Table 8. Bandgap of some solids
Material	E_g (eV)
GaAs0.2Sb0.8	0.68
IrSi3As3	1.2
As4S4	2.5
In0.91Ga0.09As	0.47
OsAs2	0.9
ZnAs2	0.92